CdH4C5N2O5 (P21/c, 295 K) by measurement -> unit cell 9.8 Å³ per atom
Na2NiPO4F (P21/c, 293 K) by measurement -> unit cell 11.5 Å³ per atom
CeNiAsO (P4/nmm, powder) by measurement -> unit cell a = 4.08 Å, c = 8.1 Å
GdP4H4NO12 (C2/c, 293 K) by measurement -> unit cell 11.1 Å³ per atom
C12H11N2O8V (P21/m, 150 K) by measurement -> unit cell a = 7.85 Å, b = 6.42 Å, c = 13.89 Å
ReSi (P213) by measurement -> unit cell a = 4.77 Å
GdAu (Pm-3m) by measurement -> unit cell a = 3.6 Å, 23.3 Å³ per atom
CuAs7PS7Cl (P21/c, 123 K) by measurement -> unit cell 24.9 Å³ per atom